ScNiSb
Band gap: 0.38 eV

EuNiGe3
Band gap: 0 eV